The forbidden gap of Li₃GaN₂ is 4.15 eV. LiNb0.94Ta0.06O3 is characterized by a forbidden gap of about 3.87 eV.